Nb8Cu2O21 is a semiconductor whose band gap is 1.65 eV.

Sr2Nb2O7 has a 3.9 eV band gap.